BiB₂O₄(OH) is known to have a forbidden gap of around 4.28 eV.

C₆H₆ (Eg = 8.0 eV) is an insulator.

The valence and conduction bands of Cu(OH)Cl are separated by around 2.4 eV.

It takes 4.77 eV to lift an electron across the forbidden gap of CsH₃(SeO₃)₂.

CH₄N₂O is an insulator. Its forbidden gap is about 6.18 eV.

Ba1.764H2.529I possesses a forbidden gap of 3.1 eV.